Values from experiment

GaN (P63mc, film): Mn-N nearest-neighbour bond length for Mn substituting Ga in wurtzite GaN, below 1% Mn, at room temperature (uncertainty 0.01 A; longer than the host Ga-N bond) by measurement -> value 1.99 A
MoP2 (Cmc21): Lattice constant b (the unique axis) of MoP2 in the monoclinic C2/m structure (OsGe2-type, Z = 4) instead of the usual Cmc21; the value itself, not a difference by measurement -> value 3.2322 A
NaFeF3 (Cmcm, along b): Lattice constant b (the layer-stacking axis) of post-perovskite (Cmcm) NaFeF3 under a hydrostatic pressure of 12.0 GPa, measured on decompression; it is shorter than the 10.2087 A quoted for ambient pressure by measurement -> value 9.453 A
Bi2TeSe2 (R-3m, powder): Lattice constant a (hexagonal axes) of rhombohedral Bi2Se2Te compressed to 0.4 GPa by measurement -> value 4.2026 A
Co (Fm-3m): Cubic lattice constant of fcc cobalt in its ferromagnetic (parallel-spin) state; the value itself, not a change, with no measured non-magnetic counterpart by measurement -> value 3.54 A
YVO4 (I41/amd, powder, 295 K): Lattice constant c at ambient conditions of metastable scheelite-type YVO4 (I41/a), recovered after compressing the zircon type (I41/amd) by measurement -> value 11.233 A
TaPbSe2 (P-6m2, powder, 295 K): Lattice constant a (absolute value, not a change) of P-6m2 PbTaSe2 under a pressure of 0.06 GPa at room temperature, below its structural transition by measurement -> value 3.43 A
ZrCoH3 (Cmcm, powder): Zr-D distance for deuterium on the minority 8e interstitial site with 20% of Co replaced by Ni (ZrCo0.8Ni0.2D3); longer than the 1.937 A without Ni by measurement -> value 1.994 A
MgTi2O5 (Cmcm, (Cmcm setting): Lattice constant a (Cmcm setting; c in Bbmm) at a hydrostatic pressure of 7.51 GPa, down from 3.7363 A at zero pressure by measurement -> value 3.7029 A
TiO2 (I41/amd): Lattice constant a of TiO2 in the brookite structure (Pbca); anatase has a = 3.785 A and c = 9.514 A by measurement -> value 9.184 A
YGa2 (P6/mmm, powder): Lattice constant c under a hydrostatic pressure of 0.4 GPa (4.094 A at zero pressure) by measurement -> value 4.089 A
ZrO2 (Fm-3m, powder): Lattice constant of cubic (fluorite) zirconia with 3 mol% Y2O3, compressed to 29.9 GPa in neon at room temperature; the sample is tetragonal at ambient pressure and cubic from about 28 GPa by measurement -> value 4.925 A